Experiments find that LaCu3Mn4O12 (Im-3, 295 K) has a unit cell of a = 7.33 Å.

Experiment gives SrCN2 (R-3m, 293 K) a unit cell of a = 3.97 Å, c = 15.03 Å, 17.1 Å³ per atom.